For copper antimony disulfide (CuSbS₂), Eg = 1.5 eV.

RbTb₂CuSe₄'s forbidden gap is around 1.62 eV.

Cu₄Al₃ is a metal (Eg = 0 eV).

The forbidden gap of CuAl is 0 eV, as it is metallic.

Another example is K₂Cu₂Sn₂Se₆, with a forbidden gap of approximately 1.04 eV.

Take the forbidden gap of Cu₂Sn₃S₇ to be 0.93 eV.